Measured properties

Ca1.03Cu1.09P1.00 (P63/mmc, film, 1.2e+20 carriers per cm³, Hall, 295 K) by measurement -> hole mobility 36.4 cm²/(V s)
Se (P3221, along c, 300 K) by measurement -> hole mobility 28 cm²/(V s)
GaSb0.966Bi0.034 (F-43m, 1e+17 carriers per cm³, Hall, 295 K) by measurement -> hole mobility 311 cm²/(V s)
InTe0.99 (I4/mcm, 1.3e+19 carriers per cm³, Hall, 295 K) by measurement -> hole mobility 51 cm²/(V s)